CsAgPSe3 is a semiconductor whose band gap is 2.55 eV.

The accepted value for the band gap of CsTl0.84Cl3 is around 2.5 eV.

For SrCsFe4As4, the band gap is zero.

Eg(CsCdAuS2) = 3.06 eV.

Consider Cs2PtCl6, which has a band gap of about 2.16 eV.

Another example is CsCdTmTe3, with a band gap of 2.01 eV.